Values from experiment

When SbTe2F6 (P-1) is measured, the unit cell is 19.62 Å³ per atom.
When TlAsSe2 (P21/c, 293 K) is measured, the unit cell is 27.29 Å³ per atom.
When NH4N3 (Pmna) is measured, the unit cell is b = 3.807 Å.
When NH11CoC5O7S (P21, 293 K) is measured, the unit cell is 9.44 Å³ per atom.
When NdNiO3 (Pnma) is measured, the unit cell is a = 5.386 Å, b = 7.608 Å, c = 5.384 Å, 11.03 Å³ per atom.
When CuC4O2N2H6Cl2 (Pc, 100 K) is measured, the unit cell is 10.95 Å³ per atom.
Researchers measured Li2SbAu (F-43m) and found that its unit cell is a = 6.442 Å, 16.71 Å³ per atom.
Researchers measured C3H6O3N2 (P21/c, 294 K) and found that its unit cell is 10.03 Å³ per atom.